Band gap
- Ga3Zr: 0 eV
- zirconium(IV) sulfide (ZrS2): 1.68 eV
- ZrGeTe: 0 eV
- NaZrCuSe3: 1.0 eV